NbBe2 has no band gap: it is a metal. RhBe2 has no band gap: it is a metal. BeAu is metallic, so its band gap is 0 eV. Ta3Be2 is a metallic conductor, and has no band gap. For ThBe13, the band gap is zero. Ba2ZnS3 has a band gap of 3.18 eV.